CaBi3
Band gap: 0 eV

AgBi
Band gap: 0 eV

BiSCl
Band gap: 1.89 eV

Bi(SbTe2)3
Band gap: 0.17 eV